| Crystal | Band gap (eV) |
|---|---|
| Cs3Sb1.7Bi0.3Cl9 | 2.85 |
| PbBiO2Cl | 2.55 |